For tungstia, E_g = 2.7 eV. The bandgap in CsIn0.33W1.67O6 amounts to 3.5 eV. What is the bandgap of V0.3333TiS2? It has none, as it is a metal. E_g(hexavanadium tridecaoxide (V6O13)) = 0.12 eV. V5Al8 has a bandgap of 0 eV. It is a metal. Zinc metavanadate (ZnV2O6) is a semiconductor with a bandgap of approximately 2.09 eV. With a bandgap of about 2.0 eV, copper(II) orthovanadate is a semiconductor. Bi0.6Dy0.4VO4 has a 2.62 eV bandgap. Vanadium triiodide (VI3) and Te2V2O9 have bandgaps of 0.7 and 2.0 eV, respectively.